BiTaO4 possesses a forbidden gap of about 2.7 eV.

For BiOIO3, E_g = 3.2 eV.

Take the forbidden gap of Bi2Sn2O7 to be 2.75 eV.

With a forbidden gap of 3.21 eV, Bi2TeO5 is a wide-gap material.